La₅Cu₆O₄S₇ and Li₂MgGeO₄ have band gaps of 2.0 and 5.47 eV, respectively.

CeO₂ is a wide-gap material with a band gap of around 3.2 eV.

K₂Pb₃C₃O₉F₂'s band gap is 4.32 eV.

The band gap is 7.0 eV in Ca₁₂Al₁₄O₃₃, against 3.71 eV in H₄Pb₃C₄Br₄O₄.